Some typical values of the band gap are 0 eV for NdOs4As12, 2.12 eV for Nd4InSbS9, 4.28 eV for Nd2SO2, 2.26 eV for NdCuTeO, 0 eV for NdO, 0.48 eV for NdTe2, 1.9 eV for NdZnAsO, 21.58 eV for Ne, 0 eV for Ni2MnGa and 2.97 eV for NiWO4.